Band-gap energy
- CeAgSb2: 0 eV
- SbF3: 4.3 eV